Mn3Pt has a band gap of 0 eV. It is a metal. PtSc is metallic, so its band gap is 0 eV. Mo3Pt has a band gap of 0 eV. It is a metal. What is the band gap of V3Pt? It has none, as it is a metal.